Band-gap energy
- MgTi₂O₅: 3.6 eV
- MgB₇: 1.9 eV
- MgWO₄: 4.06 eV
- MgSiP₂: 2.03 eV
- MgZn₃Te₄: 2.4 eV
- Mg₂Si: 0.78 eV